MnS (Fm-3m, rock salt) | lab-measured | highest zone-centre phonon 185 cm⁻¹
BaTeO3 (P21/c, powder) | lab-measured | highest zone-centre phonon 728 cm⁻¹
CuO (C2/c, powder, monoclinic tenorite) | lab-measured | highest zone-centre phonon 633.5 cm⁻¹
Ge0.89Sn0.11 (Fd-3m, 300 K) | lab-measured | highest zone-centre phonon 293.6 cm⁻¹
ZnO (P63mc, 10 K) | lab-measured | highest zone-centre phonon 551.7 cm⁻¹
PbMoO4 (I41/a, powder, tetragonal wulfenite) | lab-measured | highest zone-centre phonon 876 cm⁻¹
ZnWO4 (P2/c, powder, wolframite, monoclinic, 300 K) | lab-measured | highest zone-centre phonon 908 cm⁻¹
AgCl (Fm-3m, 290 K) | lab-measured | highest zone-centre phonon 105 cm⁻¹
Ba3Nb2ZnO9 (P-3m1, powder, 295 K) | lab-measured | highest zone-centre phonon 783.7 cm⁻¹
RbCuC2 (P42/mmc, powder) | lab-measured | highest zone-centre phonon 1949 cm⁻¹
GaSb (F-43m, 300 K) | lab-measured | highest zone-centre phonon 227 cm⁻¹
AgBi(PSe3)2 (R-3) | lab-measured | highest zone-centre phonon 462 cm⁻¹